The accepted value for the gap of Na₂GeSe₃ is 2.6 eV. For K₂Na₂Sn₃S₈, E_g = 2.38 eV. NaOsO₃ possesses a gap of about 0.1 eV. Na₃Sb is a semiconductor with a gap of 1.1 eV.